| Compound | Band gap (eV) |
|---|---|
| Tb2Mo3Si4 | 0 |
| CeRuSi3 | 0 |